Values from experiment

composition, source, value [%/GPa]
"NaCl (Fm-3m, 298 K): relative change of the thermal conductivity per GPa of pressure (positive for a rise), near ambient pressure, from measurements up to 1.7 GPa at about 298 K", lab-measured, 27
"RbF (Fm-3m, 298 K): relative change of the thermal conductivity per GPa of pressure (positive for a rise), near ambient pressure, from measurements up to 2 GPa at about 298 K", lab-measured, 34.4